Reported measurements

Ta2NiO6 (P42/mnm, from the magnetic susceptibility, on a powder) by measurement -> Curie-Weiss temperature -32 K